Reported measurements

[lab-measured] Cs2TeBr6 (Fm-3m, powder): bulk modulus = 14 GPa
[lab-measured] CrN (Fm-3m, powder, 300 K): bulk modulus = 257 GPa
[lab-measured] HfB2O5 (P21/c): bulk modulus = 223 GPa
[lab-measured] NiSi (Pmmn, powder, 300 K): bulk modulus = 162 GPa
[lab-measured] Fe (Im-3m): bulk modulus = 162 GPa
[lab-measured] CaSb2 (P21/m, powder): bulk modulus = 34.7 GPa
[lab-measured] GaFeO3 (R3c, powder): bulk modulus = 223 GPa
[lab-measured] CdTe (F-43m): bulk modulus = 43.7 GPa
[lab-measured] CaTiO3 (Pnma, orthorhombic perovskite, 300 K): bulk modulus = 181 GPa
[lab-measured] Y2Ti2O7 (Fd-3m): bulk modulus = 204 GPa
[lab-measured] CeB6 (Pm-3m, simple cubic hexaboride, 300 K): bulk modulus = 182 GPa
[lab-measured] Ti3SiC2 (P63/mmc): bulk modulus = 206 GPa